{"formula": "In2Si2O7 (C2/m, 300 K)", "source": "measured", "unit cell": "a = 6.626 Å, b = 8.604 Å, c = 4.707 Å"}
{"formula": "Sr3HoRhO6 (R-3c, powder)", "source": "measured", "unit cell": "a = 9.759 Å, c = 11.316 Å"}
{"formula": "Ti0.978Nb0.100Al0.922 (P4/mmm)", "source": "measured", "unit cell": "c = 4.062 Å"}
{"formula": "CuTaN2 (R-3m, powder)", "source": "measured", "unit cell": "a = 3.136 Å, c = 17.438 Å"}
{"formula": "Ti2AlC (P63/mmc)", "source": "measured", "unit cell": "a = 3.062 Å, c = 13.668 Å"}
{"formula": "LiYb2InGe2 (Pnma, 200 K)", "source": "measured", "unit cell": "a = 7.182 Å, b = 4.39 Å, c = 16.758 Å, 22.01 Å³ per atom"}
{"formula": "La3InN (Pm-3m, powder)", "source": "measured", "unit cell": "a = 5.129 Å"}
{"formula": "Ca3Be6B5O16F (P63/m, 153 K)", "source": "measured", "unit cell": "a = 8.975 Å, c = 7.736 Å, 8.70 Å³ per atom"}
{"formula": "Co1.5FeTi0.5Al (Fm-3m)", "source": "measured", "unit cell": "a = 5.793 Å"}
{"formula": "MoS1.8Se0.2 (P63/mmc)", "source": "measured", "unit cell": "c = 12.37 Å"}
{"formula": "BaZr0.9In0.1O2.95 (Pm-3m)", "source": "measured", "unit cell": "a = 4.197 Å"}
{"formula": "Na3NpO4 (Fmmm, 298 K)", "source": "measured", "unit cell": "a = 6.673 Å, b = 9.629 Å, c = 13.353 Å, 13.41 Å³ per atom"}